Values from experiment

Task: give the experimental result for Si (Cmcm, powder).
Answer: bulk modulus 91 GPa

Q: What bulk modulus has been measured for CaC2 (I4/mmm, powder, CaC2-I, tetragonal)?
A: 62 GPa.

Task: give the experimental result for Ti0.86Al0.10V0.04 (P63/mmc, alpha (hcp), 298 K).
Answer: bulk modulus 110 GPa

Task: give the experimental result for Ti3AlCN (P63/mmc, 300 K).
Answer: bulk modulus 189 GPa

Task: give the experimental result for Al2.01SiO4.43F1.57H0.43 (Pnma).
Answer: bulk modulus 154 GPa

Task: give the experimental result for TiPO4 (Cmcm).
Answer: bulk modulus 72 GPa

Q: What bulk modulus has been measured for K2PtBr6 (Fm-3m)?
A: 15.2 GPa.

Q: What bulk modulus has been measured for CH4N2S (Pnma, at 273 K, from ultrasonic elastic constants, on a single crystal)?
A: 7.68 GPa.

Task: give the experimental result for GeO2 (Pbcn, powder).
Answer: bulk modulus 256 GPa

Q: What bulk modulus has been measured for CdGeAs2 (I-42d)?
A: 69.9 GPa.

Q: What bulk modulus has been measured for BN (F-43m, powder)?
A: 377 GPa.

Q: What bulk modulus has been measured for Fe (Im-3m, body-centered cubic, 300 K)?
A: 164.4 GPa.

Task: give the experimental result for RbCl (Pm-3m, extrapolated to zero pressure, where this structure is unstable, at 300 K, by x-ray diffraction under compression, on a polycrystal).
Answer: bulk modulus 19.9 GPa

Task: give the experimental result for Nb0.25Mo0.75B2 (P6/mmm).
Answer: bulk modulus 272 GPa

Task: give the experimental result for Tb2Ti2O7 (Fd-3m).
Answer: bulk modulus 199 GPa

Q: What bulk modulus has been measured for Tm2O3 (Ia-3, nanostructure, cubic C-type)?
A: 143.1 GPa.